Table 9. Gap of some solids
Material	$E_g$ (eV)
Sr2V2Se3O13	2.96
Na2ZnSe2	2.9
MnGa2Se4	2.5
Cs2MgGe3Se8	2.04